SrSn(PO4)2
Band gap: 3.76 eV

Sr2MgSi2O7
Band gap: 7.0 eV

KY(WO4)2
Band gap: 4.3 eV

Pr0.5Sr0.5MnO3
Band gap: 0.3 eV

LuFeO3
Band gap: 2.06 eV

Ca2GeGa2S6O
Band gap: 3.15 eV

PrMnO3
Band gap: 1.0 eV

Lu3NbO7
Band gap: 3.8 eV

KH2PO4
Band gap: 7.0 eV

Cu2O
Band gap: 2.1 eV